Laboratory data

Measurements on Sb2O3 (Fd-3m, film, 40 nm, optical absorption edge) yield a band gap of 3.95 eV.
By experiment, one obtains for EuErCuSe3 (Cmcm) a band gap of 1.79 eV.
By experiment, one obtains for In0.1Ga0.9N (P63mc, film, spectroscopic ellipsometry, 295 K) a band gap of 3.07 eV.
Measurements on Rb3AuP2Se8 (Cc, powder, diffuse reflectance absorption edge, 295 K) yield a band gap of 2.22 eV.
By experiment, one obtains for Ba8Al2IrO14 (C2/m, monoclinic C2/m, transmission, 300 K) a band gap of 0.7 eV.
By experiment, one obtains for BaNb2Bi2O9 (I4/mmm, powder, UV-visible absorption) a band gap of 3.2 eV.
By experiment, one obtains for NbO2F (Pm-3m, diffuse reflectance) a band gap of 3.1 eV.
By experiment, one obtains for Pr2TeO2 (I4/mmm, powder, diffuse reflectance) a band gap of 2.6 eV.
By experiment, one obtains for Sr2CuO3 (Immm, single-chain cuprate) a band gap of 1.5 eV.
By experiment, one obtains for TiO2 (I41/amd, film, anatase, UV-visible absorption) a band gap of 3.22 eV.
Measurements on In4SnSe4 (Pa-3, powder, diffuse reflectance UV-visible spectroscopy) yield a band gap of 1.6 eV.
By experiment, one obtains for MgZr0.05Ti0.95O3 (R-3, film, optical band gap) a band gap of 3.7 eV.
Measurements on InAs (F-43m, at 2 K, by photoluminescence, on a single crystal) yield a band gap of 0.42 eV.
Measurements on Al0.47Ga0.53N (P63mc, room-temperature band-edge photoluminescence) yield a band gap of 4.49 eV.
By experiment, one obtains for ScNb(PbO3)2 (Pm-3m, optical absorption edge) a band gap of 3.2 eV.
Measurements on MoTe2 (P63/mmc, monolayer, 1H hexagonal monolayer, scanning tunneling spectroscopy, 9 K) yield a band gap of 1.9 eV.